Laboratory data

Ti3SiC2 (P63/mmc, powder, in the basal plane, 298 to 1073 K) by measurement -> linear thermal expansion coefficient 8.9 10⁻⁶/K
MgAgSb (F-43m, powder, 300 to 693 K) by measurement -> linear thermal expansion coefficient 21 10⁻⁶/K
Mo0.653V0.347 (Im-3m, 293 to 1073 K) by measurement -> linear thermal expansion coefficient 7.36 10⁻⁶/K
USiO4 (I41/amd, powder, 304 to 1088 K) by measurement -> linear thermal expansion coefficient 4.76 10⁻⁶/K
Co2CuO4 (Fd-3m, 298 to 1073 K) by measurement -> linear thermal expansion coefficient 11.4 10⁻⁶/K
Pb0.884Cd0.116Te (Fm-3m, rock salt solid solution, 300 K) by measurement -> linear thermal expansion coefficient 20.7 10⁻⁶/K
USiO4 (I41/amd, powder, in the basal plane, 304 to 1088 K) by measurement -> linear thermal expansion coefficient 4.96 10⁻⁶/K
Mg2SiO4 (Imma, powder, along b, 293 K) by measurement -> linear thermal expansion coefficient 5.46 10⁻⁶/K
Mo (Im-3m, 298 K) by measurement -> linear thermal expansion coefficient 4.8 10⁻⁶/K
SmVO4 (I41/amd, powder, 303 to 1173 K) by measurement -> linear thermal expansion coefficient 5.77 10⁻⁶/K
Tb3Al1.5Ga3.5O12 (Ia-3d, 298 to 773 K) by measurement -> linear thermal expansion coefficient 8.21 10⁻⁶/K
Pr (P63/mmc, along c, 295 K) by measurement -> linear thermal expansion coefficient 11.2 10⁻⁶/K